Some typical values of the band gap are 2.95 eV for Sr2ScO3CuSe, 2.13 eV for scandium sesquiselenide, 2.05 eV for ScCuS2, 0.23 eV for ScPdSb, 0 eV for B4Ru4Sc and 4.8 eV for scandium orthoniobate (ScNbO4).